PrB2Rh2C
Band-gap energy: 0 eV

CaRh2
Band-gap energy: 0 eV

LiRh
Band-gap energy: 0 eV

BaRh2
Band-gap energy: 0 eV

LiGa2Rh
Band-gap energy: 0 eV

NbPRh
Band-gap energy: 0 eV